Values from experiment

According to lab measurements, TaReSi (Ima2, powder, orthorhombic TiFeSi type, 300 K) has a unit cell of a = 6.972 Å, b = 11.574 Å, c = 6.657 Å.

According to lab measurements, KFeCl3 (Pnma) has a unit cell of a = 8.715 Å, b = 3.845 Å, c = 14.15 Å, 23.71 Å³ per atom.

According to lab measurements, DySi2Ni10 (P4/nmm) has a unit cell of a = 8.183 Å, c = 4.66 Å, 12.00 Å³ per atom.

In the laboratory, Co0.9Zn0.1Fe2O4 (Fd-3m, 295 K) shows a unit cell of a = 8.393 Å.

According to lab measurements, BaCu3O4 (Cmmm) has a unit cell of a = 5.5 Å, b = 10.98 Å, c = 3.92 Å, 14.80 Å³ per atom.

According to lab measurements, HoFe6Sn6 (Immm) has a unit cell of a = 5.374 Å, b = 8.899 Å, c = 27.93 Å, 17.12 Å³ per atom.

According to lab measurements, Be2TlF5 (P2/c) has a unit cell of 14.79 Å³ per atom.

In the laboratory, KZnP (P63/mmc) shows a unit cell of a = 4.09 Å, c = 10.14 Å, 24.48 Å³ per atom.